Laboratory data

When WS2 (P63/mmc, nanostructure, 3 layers) is measured, the in-plane stiffness is 489.4 N/m.

When C (P63/mmc, monolayer, graphene monolayer) is measured, the in-plane stiffness is 340 N/m.

Researchers measured C (P63/mmc, monolayer, graphene monolayer) and found that its in-plane stiffness is 349 N/m.

When C (P63/mmc, monolayer, graphene monolayer, 300 K) is measured, the in-plane stiffness is 305 N/m.